{"formula": "Sr0.9955Pr0.003Ti0.5Zr0.5O3 (I4/mcm)", "source": "measured", "unit cell": "a = 5.66 Å, c = 7.979 Å"}
{"formula": "Ce2Ni21B6 (Fm-3m)", "source": "measured", "unit cell": "a = 10.678 Å, 10.50 Å³ per atom"}
{"formula": "CaGaGeH (P3m1)", "source": "measured", "unit cell": "a = 4.151 Å, c = 4.8 Å, 17.90 Å³ per atom"}
{"formula": "CdP2H4O4 (C2/c, 293 K)", "source": "measured", "unit cell": "12.05 Å³ per atom"}
{"formula": "BaPdI4O12 (P1, 293 K)", "source": "measured", "unit cell": "16.60 Å³ per atom"}
{"formula": "KZr6CCl15 (Pmma)", "source": "measured", "unit cell": "a = 18.489 Å, b = 13.909 Å, c = 9.69 Å, 27.09 Å³ per atom"}
{"formula": "BiIO (P4/nmm, 295 K)", "source": "measured", "unit cell": "a = 3.994 Å, c = 9.155 Å, 24.34 Å³ per atom"}
{"formula": "BeH8SO8 (I-4c2)", "source": "measured", "unit cell": "a = 7.999 Å, c = 10.705 Å, 9.51 Å³ per atom"}
{"formula": "Ce0.8Sm0.2O1.9 (Fm-3m, fluorite)", "source": "measured", "unit cell": "a = 5.435 Å"}
{"formula": "C20H8N2S4 (P21/c, 173.1 K)", "source": "measured", "unit cell": "a = 25.72 Å, c = 17.064 Å"}
{"formula": "Pb2HfF8 (Pna21, 301 K)", "source": "measured", "unit cell": "c = 5.326 Å"}
{"formula": "NdCuAs2 (P4/nmm, powder, ZrCuSi2 type, 10 K)", "source": "measured", "unit cell": "a = 3.953 Å, c = 10.029 Å"}
{"formula": "Y4BBr6 (C2/c)", "source": "measured", "unit cell": "27.70 Å³ per atom"}
{"formula": "UN (Fm-3m)", "source": "measured", "unit cell": "a = 4.88 Å, 14.53 Å³ per atom"}
{"formula": "Sn0.833Sb0.167Au (P63/mmc)", "source": "measured", "unit cell": "a = 4.34 Å, c = 5.513 Å"}
{"formula": "Cu2Cl2O (Fddd)", "source": "measured", "unit cell": "a = 7.462 Å, b = 9.603 Å, c = 9.699 Å, 17.38 Å³ per atom"}
{"formula": "Sr2ZnWO6 (P21/c, powder)", "source": "measured", "unit cell": "b = 5.636 Å"}
{"formula": "Ti0.967V0.033O2 (C2/m, nanostructure)", "source": "measured", "unit cell": "a = 12.317 Å, b = 3.797 Å, c = 6.582 Å"}
{"formula": "SrPd3P (I41md, powder, 293 K)", "source": "measured", "unit cell": "a = 8.806 Å, c = 19.223 Å"}
{"formula": "AgC6O4N3H6 (P21/c, 298 K)", "source": "measured", "unit cell": "10.22 Å³ per atom"}
{"formula": "SmNbO4 (C2/c, powder)", "source": "measured", "unit cell": "c = 5.121 Å"}
{"formula": "HoNi4Ga (P6/mmm, 295 K)", "source": "measured", "unit cell": "a = 4.929 Å, c = 4.041 Å"}
{"formula": "CrFeAs (P-62m)", "source": "measured", "unit cell": "a = 6.096 Å, c = 3.651 Å"}
{"formula": "U3Fe2Si7 (Cmmm)", "source": "measured", "unit cell": "a = 4.02 Å, b = 24.367 Å, c = 4.028 Å, 16.44 Å³ per atom"}
{"formula": "GaMo4Se8 (R3m, 45 K)", "source": "measured", "unit cell": "a = 7.219 Å, c = 17.45 Å, 20.19 Å³ per atom"}
{"formula": "MnCo0.85Fe0.15Si (Pnma, 295 K)", "source": "measured", "unit cell": "a = 5.834 Å, b = 3.697 Å, c = 6.873 Å"}
{"formula": "HoTeClO3 (Pnma)", "source": "measured", "unit cell": "a = 7.303 Å, b = 6.965 Å, c = 9.052 Å, 19.18 Å³ per atom"}
{"formula": "CeH12S2NO12 (P21/c, 298 K)", "source": "measured", "unit cell": "9.89 Å³ per atom"}
{"formula": "Ba0.68Sr0.32TiO3 (P4mm, tetragonal perovskite, 300 K)", "source": "measured", "unit cell": "a = 3.968 Å, c = 3.982 Å"}
{"formula": "Ni3Te2 (P21/m)", "source": "measured", "unit cell": "17.41 Å³ per atom"}
{"formula": "Ba2US6 (P42/nmc, 100 K)", "source": "measured", "unit cell": "a = 5.415 Å, c = 15.732 Å, 25.62 Å³ per atom"}
{"formula": "C24H16S2 (P21, 293 K)", "source": "measured", "unit cell": "a = 11.686 Å, b = 7.737 Å, c = 10.674 Å"}